Experimental results

composition, source, unit cell
"Ca3BiN (Pm-3m, powder)", lab-measured, a = 4.888 Å
"Tb2Ni2In (Cmmm, polycrystal, 60 K)", lab-measured, "a = 3.913 Å, b = 14.135 Å, c = 3.691 Å"
"EuIr2Si2 (I4/mmm, powder, 10 K)", lab-measured, "a = 4.066 Å, c = 10.022 Å"
"C12H10AgN3O5 (C2, 100 K)", lab-measured, 10.43 Å³ per atom